Table 5. Forbidden gap of some solids
Material	Eg (eV)
Lu2SiO5	6.6
SrCaTa2(NO2)2	2.35
BiCuSO	1.07
Ba2PbO4	1.7
SmFeO3	2.06
NiWO4	2.97